The valence and conduction bands of Sr2CdGe2OS6 are separated by about 3.13 eV.

The gap of CoGe is 0 eV, as it is metallic.

CsCdGdSe3 exhibits a gap of 2.6 eV.

Consider Ba2GdSbO6, which has a gap of approximately 4.46 eV.

GdBrH2 has a gap of 2.66 eV.

Gd is a metal, with no gap.